Reported measurements

[lab-measured] C16H12F16I2N2 (P-1, 200 K): unit cell = a = 5.4 Å, b = 7.21 Å, c = 16.07 Å